GeIrTi is a metal, with no band gap.

Another example is magnesium metagermanate, with a band gap of 5.68 eV.